Values from experiment

Experiments find that LuCdCu4 (F-43m) has a unit cell of a = 7.12 Å.

Experiment gives H7C6N3O (P21/c, 293 K) a unit cell of 9.8 Å³ per atom.

Experiments find that Sr2VO2.99H1.01 (Immm, 300 K) has a unit cell of b = 3.89 Å, c = 12.78 Å.

Experiment gives YPd3 (Pm-3m) a unit cell of a = 4.07 Å, 16.9 Å³ per atom.

Experiment gives Nb0.93Ti0.07N (Fm-3m, 10 nm) a unit cell of a = 4.34 Å.

Experiment gives C4H9O2N3 (P21/c, 298 K) a unit cell of 9.0 Å³ per atom.

Experiments find that Rb2TaCl6 (I4/mmm, powder, tetragonal, 20 K) has a unit cell of a = 7.09 Å, c = 9.81 Å.

Experiment gives TiNiO3 (R-3) a unit cell of a = 5.04 Å, c = 13.8 Å, 10.1 Å³ per atom.

Experiment gives NaAlSi (P4/nmm, polycrystal) a unit cell of a = 4.12 Å, c = 7.36 Å.

Experiment gives NbGe2 (P6222) a unit cell of a = 4.97 Å, c = 6.79 Å.

Experiments find that C8H6Cl2LiN2O5 (P-1, 293 K) has a unit cell of 12.3 Å³ per atom.

Experiments find that Ba2CdAs2 (Cmc21, 150 K) has a unit cell of a = 4.59 Å, b = 17.4 Å, c = 8.05 Å, 32.2 Å³ per atom.

Experiment gives Nb3Rh0.95Co0.05 (Pm-3n) a unit cell of a = 5.13 Å.

Experiment gives Zr5Cu0.953Sn3 (P63/mcm) a unit cell of a = 8.6 Å, c = 5.87 Å.

Experiments find that NdNiSn (Pnma, powder, 30 K) has a unit cell of a = 7.32 Å, b = 4.5 Å, c = 7.61 Å.

Experiment gives FeSeO3F (P21/c, 293 K) a unit cell of a = 4.96 Å.

Experiments find that Na2Si2O5 (P21/c) has a unit cell of 12.8 Å³ per atom.

Experiments find that Cr0.998Fe0.002O2 (P42/mnm, 1.5 K) has a unit cell of a = 4.42 Å, c = 2.92 Å.

Experiments find that Bi6.4Gd0.6Fe3Ti3O21 (Fmm2, orthorhombic six-layer Aurivillius, Fm2m setting) has a unit cell of a = 5.47 Å, b = 5.5 Å, c = 57.59 Å.

Experiments find that H10C2IN2Cl3 (C2/c, 293 K) has a unit cell of 12.6 Å³ per atom.

Experiment gives Ga2Ge2Te15C12N12 (P21, 100 K) a unit cell of 26.8 Å³ per atom.

Experiments find that LaCoIn5 (P4/mmm) has a unit cell of c = 7.62 Å.

Experiments find that Nd3Ni1.34Sn7 (Cmmm, 295 K) has a unit cell of a = 4.52 Å, b = 27.09 Å, c = 4.54 Å.

Experiment gives Pd2.832Au0.216Sn0.952 (Pm-3m) a unit cell of a = 3.98 Å.